| Crystal | Forbidden gap (eV) |
|---|---|
| Li₂La₂Ti₃O₁₀ | 3.64 |
| CaLa₂Ti₃O₁₀ | 3.4 |
| LaB₄ | 0 |
| La₃SnGa₅O₁₄ | 4.6 |
| CaLa₄Ti₄O₁₅ | 3.79 |
| La₃WO₆Cl₃ | 3.84 |
| LaPt | 0 |
| NaLa(WO₄)₂ | 4.07 |
| LaPdSi₃ | 0 |
| LaRhIn₅ | 0 |